Measured properties

compound, source, value [muB per Fe atom]
"InAs (F-43m, film, 10 K): Average saturation magnetic moment per doped Fe atom at 10 K, with 5% of In replaced by Fe (electron-doped, ferromagnetic film; the average includes regions that stay paramagnetic)", measured, 2.2
"Fe (Fm-3m, film, (100) face): Approximate effective spin moment per Fe atom at room temperature of fcc Fe(001) films 2 to 3 monolayers thick on Co/Cu(001); down from 2.5 muB below 2 monolayers", measured, 2.2